PbGa2GeS6's band gap is about 2.37 eV. AgGaSnSe4 possesses a band gap of approximately 1.7 eV. CePd2Ga is a metal, with no band gap. CuAl0.75Ga0.25O2's band gap is 3.17 eV. GaAs0.4P0.6's band gap is 2.1 eV. The accepted value for the band gap of Tb4GaSbS9 is 2.44 eV. CsGaSnS4 ($E_g$ = 3.02 eV) is a wide-gap material. GaAs0.6P0.4 possesses a band gap of 1.91 eV. Consider CuIn0.88Ga0.12Se2, which has a band gap of 1.02 eV. GaTe is known to have a band gap of about 1.66 eV.